Ditantalum nitride (Ta2N) has a band gap of 0 eV. It is a metal. E_g(TlTaS3) = 0.78 eV. E_g(Ag2Ta4O11) = 3.9 eV. It takes around 4.1 eV to lift an electron across the band gap of barium metatantalate.